| Crystal | $E_g$ (eV) |
|---|---|
| URu4B4 | 0 |
| BaRu2As2 | 0 |
| BaRu4Sb12 | 0 |
| URuGa | 0 |
| MoRuP | 0 |
| RuSi0.5Ge0.5 | 0.2 |
| Sr(RuO3)2 | 0.4 |
| Ru7B3 | 0 |
| RuTi | 0 |
| RuGe | 0.15 |